Bandgap
- CaTe: 4.1 eV
- GeBi4Te7: 0.21 eV
- Cu0.2Ag0.8InTe2: 0.93 eV
- CuAlTe2: 2.06 eV
- Sb2Te3: 0.3 eV
- Hg2GeTe4: 0.4 eV
- CoGeTe: 0.6 eV
- Rb2Te: 3.3 eV
- MgTe: 3.5 eV
- HfGeTe4: 0.6 eV